Laboratory data

According to lab measurements, InAs (F-43m, at 1,210 K, by drop calorimetry, on crushed crystal fragments) has a heat of fusion of 74 kJ/mol.
In the laboratory, ZrO2 (Fm-3m, give or take 2.3, at 2,710 °C, by drop-and-catch calorimetry, on polycrystalline beads) shows a heat of fusion of 55 kJ/mol.